Rb₂Gd₄Cu₄S₉ has a band gap of 1.94 eV.

The valence and conduction bands of gallium(III) arsenide (GaAs) are separated by 1.42 eV.

Mn₂CoGa has no band gap: it is a metal.

The accepted value for the band gap of LiGaSiS₄ is 4.11 eV.

For AgAl0.2Ga0.8O2, the band gap is about 2.31 eV.

LaMg₆Ga₆S₁₆ is a semiconductor. Its band gap is around 3.0 eV.

Take the band gap of lithium thiogallate to be 4.15 eV.

Going from silver gallium selenide to lutetium gallium garnet, the band gap rises from 1.8 eV to 5.53 eV.

With a band gap of 3.44 eV, cadmium gallium sulfide is a wide-gap material.